Bi2SiO5 (Cc, nanostructure, monoclinic Aurivillius-type layered, along a, 300 K) | measured | static permittivity 36
TlI (Cmcm, polycrystal, 293 K) | measured | static permittivity 21.2
Ba2V2O7 (P-1, polycrystal) | measured | static permittivity 10.1
KF (Fm-3m) | measured | static permittivity 5.46
TiCoO3 (R-3, powder, 0 K) | measured | static permittivity 18.96
Ba3V4O13 (C2/c, polycrystal) | measured | static permittivity 9.6
Zn(GaO2)2 (Fd-3m) | measured | static permittivity 11.3
I (Cmce, least principal value, 295 K) | measured | static permittivity 3
RbF (Fm-3m, 293 K) | measured | static permittivity 6.48
BaSr(MoO4)2 (I41/a, 95% dense, 295 K) | measured | static permittivity 10.58
SrLaGaO4 (I4/mmm) | measured | static permittivity 22
ThO2 (Fm-3m, 295 K) | measured | static permittivity 20.4
RbI (Fm-3m, 4.2 K) | measured | static permittivity 4.55
Cr2O3 (R-3c) | measured | static permittivity 12.83
ErCrO3 (Pnma, polycrystal) | measured | static permittivity 23
GaN (F-43m, film) | measured | static permittivity 9.44